Band-gap energy
- PbCrO4: 2.3 eV
- IrCr3: 0 eV
- CoCr2O4: 2.5 eV
- ErCrO3: 3.28 eV